With a band gap of 3.38 eV, zinc antimonate (ZnSb2O6) is a wide-gap material.

V2Zn3O8 is a semiconductor whose band gap is 2.96 eV.

The accepted value for the band gap of zinc indium telluride is 1.4 eV.

Ca(ZnSb)2 is a narrow-gap material with a band gap of around 0.26 eV.

Zn5CdSe6 is a semiconductor with a band gap of around 2.43 eV.

Zinc monoarsenide (ZnAs) is a semiconductor. Its band gap is 0.9 eV.